Experimental results

compound, source, Néel temperature [K]
"PrSiRu (P4/nmm, of the Pr moments, by susceptibility and neutron diffraction, for Pr)", experimental, 73